Table 4. Band gap of some solids
Material	Eg (eV)
Hf2Se3S	1.35
Gd2SiO5	5.95
Co(SiP)3	1.46
CeSi	0
Cu2ZnSiTe4	1.47
Sr3SiO	0.84